| Material | Band gap (eV) |
|---|---|
| Bi₂YO₄Cl | 2.5 |
| Re₃Si₅Y₂ | 0 |
| YPdBi | 0.1 |
| YP | 1.0 |